Table 1. Band-gap energy of some solids
Material	$E_g$ (eV)
EuZn2Sb2	0.45
CZGeSe (Cu2ZnGeSe4)	1.63
ZnBi12O20	2.69
IrZn2	0